CuHgSCl's bandgap is 1.52 eV.

$E_g$(RbPb₂Cl₂Br₃) = 3.62 eV.

The bandgap in C₁₆H₂₄Br₂Cl₂CuN₂ amounts to about 2.09 eV.

With a bandgap of 2.41 eV, Pb₂VO₂(SeO₃)₂Cl is a semiconductor.